| Compound | $E_g$ (eV) |
|---|---|
| Ca₅Al₂Sb₆ | 0.5 |
| CoSb₃ | 0.23 |
| Sb1.97Cr0.03Te3 | 0.17 |
| Sn₃Sb₂ | 0 |
| ZnSb | 0.56 |
| InSb₂S₄Cl | 1.8 |
| PtSb | 0 |
| HgSb₄S₈ | 1.68 |
| Cs3Sb0.48Bi1.52Cl9 | 2.88 |
| CsSbS₆ | 2.25 |